Table 5. Band-gap energy of some solids
Material	Eg (eV)
MgCu2	0
TlMg	0